compound & method & electron–phonon coupling constant \\
\hline
Mo0.7Re0.3 (Im-3m, McMillan) & experiment & 0.757 \\
PdTe (P63/mmc, polycrystal, McMillan) & experiment & 0.7 \\